Measured properties

[lab-measured] Sr3CuIrO6 (C2/c, chain structure of alternating CuO4 plaquettes and IrO6 octahedra): saturation moment per atom = 0.055 μB
[lab-measured] EuZn2P2 (P-3m1, trigonal CaAl2Si2-type, 2 K): saturation moment per atom = 1.4 μB
[lab-measured] CeCo10Mo2 (I4/mmm, 4.2 K): saturation moment per atom = 0.5 μB
[lab-measured] GdTiO3 (Pnma): saturation moment per atom = 1.2 μB
[lab-measured] GdB2Rh3 (P6/mmm): saturation moment per atom = 1.3 μB
[lab-measured] Co0.5Rh1.5MnSb (Fm-3m, 5 K): saturation moment per atom = 1.3 μB
[lab-measured] Gd2Fe17 (P63/mmc, hexagonal Th2Ni17-type, 4.2 K): saturation moment per atom = 1.1 μB
[lab-measured] EuAl4 (I4/mmm, tetragonal BaAl4-type, 1.8 K): saturation moment per atom = 1.4 μB
[lab-measured] Ba3CoSb2O9 (P63/mmc, along c, 1.3 K): saturation moment per atom = 0.13 μB
[lab-measured] NdCrSb3 (Pbcm, along a, 2 K): saturation moment per atom = 0.84 μB
[lab-measured] MnAlCoNi (Pm-3m): saturation moment per atom = 1.2 μB
[lab-measured] VFe (Pm-3m): saturation moment per atom = 0.41 μB
[lab-measured] MnPRh (P-62m, 2 K): saturation moment per atom = 1.1 μB
[lab-measured] Be2Fe (P63/mmc, 5 K): saturation moment per atom = 0.65 μB
[lab-measured] CoRhMnSb (F-43m, 5 K): saturation moment per atom = 1.4 μB
[lab-measured] FeAl0.5B (Cmmm, 5 K): saturation moment per atom = 0.49 μB
[lab-measured] Co0.5Mn0.5Fe2O4 (Fd-3m, nanostructure, 4.2 K): saturation moment per atom = 0.53 μB
[lab-measured] EuAuAs (P63/mmc, in the basal plane, 2 K): saturation moment per atom = 2.2 μB